ZnGaTe2 has a 1.2 eV band gap.

The valence and conduction bands of TlGaS2 are separated by 2.45 eV.

GaTe (Eg = 1.66 eV) is a semiconductor.

In0.82Ga0.18As has a 0.54 eV band gap.

The band gap of Gd3Ga5O12 is 5.7 eV.

CuGa0.95In0.05Se2 is a semiconductor whose band gap is 1.65 eV.